For EuGePt, the band gap is zero.

LaPtSi is a metallic conductor, and has no band gap.